Some typical values of the band gap are 2.46 eV for Ba2CoWO6 and 1.38 eV for CuCo2O4.